Laboratory data

compound	value (lab-measured) [% inversion]
Al2CuO4 (Fd-3m, powder): Degree of spinel inversion (share of tetrahedral sites held by Al) in Cd-free CuAl2O4, the x = 0 reference of the CdxCu1-xAl2O4 series: 35%, which rises to 43% when half the Cu is replaced by Cd	35